Reported measurements

Measurements on C5H9Cl4Hg2NO2 (P1, 293 K) yield a unit cell of a = 7.274 Å, b = 9.447 Å, c = 10.477 Å.

Measurements on Sc0.88V0.12N0.86O0.13 (Fm-3m, film, along c) yield a unit cell of a = 4.499 Å.